Hg3In2Te6's band gap is approximately 0.72 eV.

Ag3AuTe2 possesses a band gap of about 0.58 eV.